The band gap is 1.86 eV for Ba2ThCu2S5, 0 eV for ThPt2, 0 eV for ThGa4Co, 0 eV for AgTh2, 0 eV for thorium disilicide (ThSi2), 1.65 eV for ThSeO, 0 eV for Rh3Th7, 0 eV for ThPd2B2C, 0 eV for ThNi2B2C and 0 eV for Ir3Th.